The energy gap is 2.25 eV for Hg3S2I2 and 2.0 eV for MnS2.